Some typical values of the bandgap are 0 eV for Ni3Se4 and 2.08 eV for CuGaSSe.